Pb₄(BO₃)₂SO₄ is characterized by a band gap of 3.65 eV.

$E_g$(SrCdGeS₄) = 2.6 eV.

For SnC₂(SN)₂, the band gap is 3.37 eV.

How wide is the band gap in KBi₃S₅? It's about 1.26 eV.

The band gap of GeV₄S₈ (F-43m) (0.3 eV) is narrower than that of ZnS0.5Te0.5 (2.36 eV).

Take the band gap of Cs₂HgSn₃S₈ to be 2.72 eV.

UAsS has a band gap of 0 eV. It is a metal.

The band gap of Cu₃DyS₃ is 1.6 eV.

Consider MnSb₂S₄, which has a band gap of 1.0 eV.